Measured properties

- ZnCu2SnS4 (I-4): highest zone-centre phonon (experimental) 352 cm⁻¹